CuIn0.88Ga0.12Se2 possesses a band gap of around 1.02 eV. NaCu₂O₂ is a semiconductor with a band gap of 2.25 eV. How wide is the band gap in LaOCuS? It's 3.1 eV. Cu₃PS₃Se is a semiconductor whose band gap is about 2.06 eV.